$E_g$((NH4)2PtI6) = 1.36 eV. What is the forbidden gap of ditellurium iodide (Te2I)? It is around 0.69 eV. Bi4O5I2 has a forbidden gap of 2.18 eV. Cs2TeBr4I2 is a semiconductor with a forbidden gap of 1.73 eV. For calcium diiodide, the forbidden gap is around 6.0 eV. Mercury(I) iodide and lutetium iodide (LuI3) have forbidden gaps of 2.37 and 4.2 eV, respectively. The valence and conduction bands of Pb0.1Cd0.9I2 are separated by about 2.96 eV. Arsenic triiodide is known to have a forbidden gap of 2.08 eV. $E_g$(lanthanum oxyiodide (LaOI)) = 4.82 eV.